WO3 (E_g = 2.7 eV) is a semiconductor. Going from YbVO4 to Sr(SbO3)2, the energy gap rises from 3.79 eV to 5.0 eV. Rb2LiVO4 has an energy gap of around 3.8 eV. E_g(Bi12SiO20) = 3.25 eV. NaSc(SeO3)2 has a 5.5 eV energy gap.